La3LuSe6
Gap: 1.26 eV

Al2La
Gap: 0 eV

La3Ir3O11
Gap: 0.06 eV

LaRu4P12
Gap: 0 eV

lanthanum monosilicide (LaSi)
Gap: 0 eV

lanthanum(III) fluoride (LaF3)
Gap: 9.7 eV

La0.92Bi1.08S3
Gap: 0.98 eV

La(FeP)2
Gap: 0 eV

lanthanum carbide (LaC2)
Gap: 0 eV

La3Tl
Gap: 0 eV